Laboratory data

compound	value (lab-measured) [meV per % N]
InSb (F-43m, film, 300 K): Decrease of the room-temperature band gap of InSb1-xNx per 1% of Sb atoms replaced by N, for x up to 1.13% (positive means the gap narrows; ±5 meV per %)	79